Lu0.5Yb0.5VO4 possesses a band gap of about 3.66 eV.

The band gap of Lu is 0 eV, as it is metallic.

For Cu₂Lu, the band gap is zero.

The conduction band of LuVO₄ lies around 3.8 eV above its valence band.